K is a metal, with no bandgap. Consider K2EuSiSe5, which has a bandgap of 2.0 eV.